Cu2GeO4 (I41/amd, roughly, at 2 K, by neutron diffraction, on a powder, for Cu) by measurement -> ordered moment 0.89 μB
TbMn6Sn6 (P6/mmm, for Mn) by measurement -> ordered moment 2.4 μB
MnAlGe (P4/nmm, powder, for Mn) by measurement -> ordered moment 1.4 μB
CuFeS2 (I-42d, powder, chalcopyrite, tetragonal, for Fe) by measurement -> ordered moment 3.85 μB